| compound | value [degrees Celsius], lab-measured |
|---|---|
| TiO2 (P42/mnm): Critical (consolute) temperature of the miscibility gap between Ti-rich and Ge-rich rutile phases in TiO2-GeO2 at 6.6 GPa, at TiO2 mole fraction 0.57; above it the rutile solid solution is complete, below it it unmixes | 1630 |